[experimental] Ba2YIrO6 (Fm-3m, cubic double perovskite, 198 K): unit cell = a = 8.339 Å
[experimental] Nb3Ga (Pm-3n): unit cell = a = 5.171 Å
[experimental] EuPd3S4 (Pm-3, charge-ordered cubic palladium bronze, 213 K): unit cell = a = 6.676 Å
[experimental] Tl3BS3 (P21/m): unit cell = 24.98 Å³ per atom
[experimental] Ba2YCu3O7 (Pmmm): unit cell = a = 3.814 Å, b = 3.881 Å, c = 11.639 Å, 13.25 Å³ per atom
[experimental] CuAl0.25Cr0.75O2 (R-3m, 295 K): unit cell = a = 2.948 Å, c = 17.05 Å
[experimental] In0.38Sn0.62Te (Fm-3m): unit cell = a = 6.281 Å
[experimental] Rb2NaCrF6 (Fm-3m): unit cell = a = 8.418 Å, 14.91 Å³ per atom